The bandgap is 1.78 eV for DyMn2O5, 1.43 eV for AgMnO2, 1.66 eV for Cd0.95Mn0.05Te, 0 eV for Mn3P, 3.6 eV for manganese(II) oxide and 1.59 eV for copper manganese tin sulfide.